The band gap is 2.8 eV for Cu2SrGeS4, 3.6 eV for strontium indate, 1.17 eV for Ba0.42Sr0.58Si2 and 2.24 eV for Sr2SnSe3F2.